Consider KPb2Br5, which has a forbidden gap of approximately 4.12 eV. Take the forbidden gap of KB3P2S10 to be around 3.49 eV. Consider K2Mg0.5Zn2.5Se4, which has a forbidden gap of 3.06 eV. KSrPS4 possesses a forbidden gap of around 3.92 eV. For K2Ag2GeSe4, $E_g$ = 2.0 eV. Consider KHgSb, which has a forbidden gap of around 0.2 eV. KAgTeS3 possesses a forbidden gap of 2.4 eV. The forbidden gap in K3Rb3Zn4Sn3Se13 amounts to about 2.6 eV. For KCeSe4, $E_g$ = 1.59 eV. Another example is K2PdCl4, with a forbidden gap of 1.83 eV.